SrRu4Sb12 is a metal, with no bandgap. Eg(Si4P4Ru) = 1.9 eV. The bandgap of PdRhO2 is 0 eV, as it is metallic. B4Rh4Sm is metallic, so its bandgap is 0 eV.